In the laboratory, C6H4O2SCl2 (P21/c, 298 K) shows a unit cell of 13.5 Å³ per atom. According to lab measurements, FeSe2 (Pa-3, powder) has a unit cell of a = 5.78 Å. According to lab measurements, GdSbTe (P4/nmm, tetragonal ZrSiS-type) has a unit cell of a = 4.31 Å, c = 9.12 Å. According to lab measurements, La2GeS5 (P21/c) has a unit cell of 23.5 Å³ per atom. In the laboratory, Mn2.1Co0.9TeO6 (R-3, 295 K) shows a unit cell of a = 8.79 Å, c = 10.61 Å. According to lab measurements, Er4InNi2Ge4 (C2/m, 293 K) has a unit cell of 19.3 Å³ per atom. In the laboratory, BaZr0.92Co0.08O3 (Pm-3m, nanostructure) shows a unit cell of a = 4.18 Å. According to lab measurements, CoIn3 (P42/mnm) has a unit cell of a = 6.83 Å, c = 7.09 Å.